Table 6. Band gap of some solids
Material	Eg (eV)
BiI	0.14
Ag₃SI (β)	1.11
Ag₅IO₆	1.4
Cs₃Sb₂I₉	2.04
K₂TeI₆	1.38
Sb0.4Bi0.6SeI	1.34